Eu₃InP₃
Band-gap energy: 0.5 eV

InOOH
Band-gap energy: 3.7 eV

CsInSnS₄
Band-gap energy: 2.92 eV

Cs₂In₂Cl₆
Band-gap energy: 3.0 eV

Al0.25Ga0.25In0.5P
Band-gap energy: 2.25 eV

InGaS₃
Band-gap energy: 2.73 eV

Ce₃In
Band-gap energy: 0 eV

In1.6Ga0.4HgSe4
Band-gap energy: 1.69 eV

CeIrIn₅
Band-gap energy: 0 eV

NaIn₅S₈
Band-gap energy: 2.4 eV